Laboratory data

formula, source, value [% Mn on the metal sites]
"MnPS3 (C2/m): Approximate Mn content down to which antiferromagnetic order survives, with a falling Néel temperature, as Zn replaces Mn in MnPS3; crystals with less Mn (more than about 60% Zn) are paramagnetic", lab-measured, 40